SmFe4P12 has no band gap: it is a metal. EuFe2P2 has a band gap of 0 eV. It is a metal.